Experimental results

When CaScBO4 (Pnma, 296 K) is measured, the unit cell is a = 10.283 Å, b = 3.364 Å, c = 9.432 Å, 11.65 Å³ per atom.
When Sr2MnO4 (I4/mmm) is measured, the unit cell is a = 3.787 Å, c = 12.496 Å, 12.80 Å³ per atom.
Researchers measured La3TiCl5O4 (Pnma) and found that its unit cell is a = 16.76 Å, b = 4.099 Å, c = 14.634 Å.
Researchers measured Sr2CN2Cl2 (C2/m) and found that its unit cell is 20.98 Å³ per atom.
Researchers measured KLi3PbO4 (P-1) and found that its unit cell is 12.34 Å³ per atom.
When C9H6N12S4Zn4 (R3m, 298 K) is measured, the unit cell is a = 13.995 Å, c = 8.425 Å, 13.61 Å³ per atom.
When Ag4SeI2O4 (Pna21) is measured, the unit cell is a = 9.351 Å, b = 13.155 Å, c = 7.087 Å, 19.81 Å³ per atom.
Researchers measured La2ZnRhO6 (P21/c, powder) and found that its unit cell is b = 5.659 Å.
Researchers measured RuPdSb6 (Im-3) and found that its unit cell is a = 9.296 Å.
Researchers measured Eu2B5ClO9 (Pnn2) and found that its unit cell is a = 11.301 Å, b = 11.364 Å, c = 6.504 Å, 12.28 Å³ per atom.
Researchers measured MnO2 (I4/m, hollandite-type tetragonal) and found that its unit cell is a = 9.777 Å, c = 2.855 Å.
Researchers measured Mn0.6Fe0.4CoGe (P63/mmc, 295 K) and found that its unit cell is a = 4.08 Å, c = 5.208 Å.
When C6H13ClNO (P-1, 173 K) is measured, the unit cell is 8.47 Å³ per atom.
Researchers measured C18H19Cl2FeN6O3S2 (Cc, 293 K) and found that its unit cell is 11.28 Å³ per atom.
When EuTl2 (P63/mmc) is measured, the unit cell is a = 5.035 Å, c = 7.964 Å, 29.14 Å³ per atom.
When KErS2 (R-3m) is measured, the unit cell is c = 21.866 Å.